Band gap
- Zn2NCl: 3.21 eV
- CuCl: 3.4 eV
- CsPbBr0.9Cl2.1: 2.72 eV
- CsBa2GeS4Cl: 3.33 eV
- Y2Cl3: 1.14 eV
- Sr3Fe2Cl2O5: 2.2 eV
- CuAlBr3Cl: 4.39 eV
- GdBi2ClO4: 2.34 eV
- CsTl0.84Cl3: 2.5 eV
- Re6Se8Cl2: 1.58 eV